compound	unit cell (measured)
CeCoGeH (P4/nmm)	a = 4.04 Å, c = 7.735 Å
Ca2CoWO6 (P21/c)	11.67 Å³ per atom